For LiAlB₁₄, E_g = 1.82 eV.

MgB₇ is known to have a band gap of 1.9 eV.

B₄C is a semiconductor with a band gap of about 2.09 eV.

CeCo₃B₂ is metallic, so its band gap is 0 eV.

TaB₂ is a metal (E_g = 0 eV).

Another example is LaBS₃, with a band gap of around 3.18 eV.